LuMo₆S₈
Band gap: 0 eV

Lu0.5Dy0.5VO4
Band gap: 3.64 eV

Lu₂O₂Bi
Band gap: 0 eV

lutetium aluminium garnet (Lu₃Al₅O₁₂)
Band gap: 7.0 eV

Lu0.5Tb0.5VO4
Band gap: 3.0 eV

LuB₂C₂
Band gap: 0 eV

LuFeO₃
Band gap: 2.06 eV

Os₂Lu
Band gap: 0 eV

LuRu₂
Band gap: 0 eV

PrLuSe₃
Band gap: 1.56 eV